It takes 0.95 eV to lift an electron across the band gap of CuInTe₂.

The band gap of PuPt₂In₇ is 0 eV, as it is metallic.

What is the band gap of In₂Mo₆Te₆? It has none, as it is a metal.

EuRhIn is a metal (E_g = 0 eV).

InNi₃ is a metal (E_g = 0 eV).

La₃InO is a metallic conductor, and has no band gap.

For InMo₆Se₈, the band gap is zero.

InPS₄ has a 3.44 eV band gap.

The valence and conduction bands of InAs0.76P0.24 are separated by 0.61 eV.

Ba₅In₄Te₄S₇ has a band gap of 2.13 eV.